potassium tetratitanate (K2Ti4O9)
Band-gap energy: 3.54 eV

KTiAsO5
Band-gap energy: 3.29 eV

Ti3Co
Band-gap energy: 0 eV

TiOsP
Band-gap energy: 0 eV